[experimental] Ti2AlC (P63/mmc, polycrystal): transverse speed of sound = 5.423 km/s
[experimental] Li (Im-3m, polycrystal, 295 K): transverse speed of sound = 2.3 km/s
[experimental] Cu3SbSe4 (I-42m, at room temperature, on a polycrystal of 96.6% density): transverse speed of sound = 2.01 km/s
[experimental] SiC1.017B0.015 (P63mc, 6-layer polytype, 98% dense, 293 K): transverse speed of sound = 7.52 km/s
[experimental] MgSiO3 (Pbca, polycrystal): transverse speed of sound = 4.85 km/s
[experimental] Cu2.94Ag0.06SbSe4 (I-42m, 95.7% dense, 295 K): transverse speed of sound = 1.963 km/s
[experimental] GdScO3 (Pnma): transverse speed of sound = 3.554 km/s
[experimental] SiO2 (P3121): transverse speed of sound = 4.05 km/s
[experimental] LuPO4 (I41/amd): transverse speed of sound = 3.351 km/s
[experimental] YSbPt (F-43m, polycrystal, 92.4% dense): transverse speed of sound = 2.512 km/s
[experimental] HfCoSb (F-43m, ceramic, half-Heusler): transverse speed of sound = 2.709 km/s
[experimental] Tm (P63/mmc): transverse speed of sound = 1.77 km/s
[experimental] Fe3S (I-4, powder, tetragonal, magnetic, 300 K): transverse speed of sound = 2.558 km/s
[experimental] RbBr (Fm-3m, at 298 K): transverse speed of sound = 1.4 km/s
[experimental] NaF (Fm-3m): transverse speed of sound = 3.33 km/s
[experimental] Al0.995Fe0.005HO2 (Pnma): transverse speed of sound = 5.83 km/s
[experimental] VPd3 (Fm-3m): transverse speed of sound = 2.547 km/s
[experimental] Ho (P63/mmc): transverse speed of sound = 1.86 km/s
[experimental] H2 (P63/mmc, polycrystal, 4 K): transverse speed of sound = 1.14 km/s
[experimental] CuInSe2 (I-42d, diamond-like): transverse speed of sound = 2.1 km/s
[experimental] Ga6Te10Pb (P3121, polycrystal, 98% dense, 298 K): transverse speed of sound = 1.585 km/s
[experimental] Cu2CoSnSe4 (I-42m, ceramic, 97% dense, stannite, 300 K): transverse speed of sound = 1.991 km/s